The gap of Hg0.8Cd0.2Te (0.17 eV) is narrower than that of Cd4HgTe5 (1.05 eV).